Another example is DyNiSb, with a band gap of about 0.13 eV. It takes 0.1 eV to lift an electron across the band gap of Ba4In8Sb16. Calcium pyroantimonate (Ca2Sb2O7) has a 4.02 eV band gap. Ti0.95Sb0.05O2 has a 3.1 eV band gap. Pb9Sb8S21 has a 1.5 eV band gap. NaSbTe2 has a band gap of 0.47 eV. The band gap of NiMnSb is 0 eV, as it is metallic. Sr2Sb2S3O2 has a 2.44 eV band gap. Uranium monoantimonide has no band gap: it is a metal. Chromium antimony triselenide's band gap is approximately 0.7 eV.